Band gap
- CeFe2Ge2: 0 eV
- CeTi2O6: 2.7 eV
- CeIr3B2: 0 eV
- CeTmS3: 1.3 eV
- Ce3Cl(SiS4)2: 2.77 eV
- CeBRh3: 0 eV
- CsCdCeSe3: 2.4 eV
- CeFe2Al10: 0.06 eV
- Ce2Ni3Si5: 0 eV
- CeAu2Si2: 0 eV